Ho3GaS6 is a wide-gap material with a band gap of 3.03 eV.

How wide is the band gap in HoMnO3? It's 1.35 eV.

Lu0.5Ho0.5VO4 is a wide-gap material with a band gap of approximately 3.68 eV.

HoVO4 is a wide-gap material. Its band gap is 3.79 eV.

For HoFe0.5Cr0.5O3, Eg = 1.94 eV.

HoNbO4 is characterized by a band gap of about 4.93 eV.

What is the band gap of Ho? It has none, as it is a metal.

Ho(FeGe)2 is a metallic conductor, and has no band gap.

The valence and conduction bands of Hg5In2Te8 are separated by about 0.7 eV.

MnHg is a metal, with no band gap.